Reported measurements

ThOs2 (Fd-3m) | measured | unit cell a = 7.703 Å, 19.04 Å³ per atom